CrSb is a metal (Eg = 0 eV).

With a band gap of 1.4 eV, HgCr₂S₄ is a semiconductor.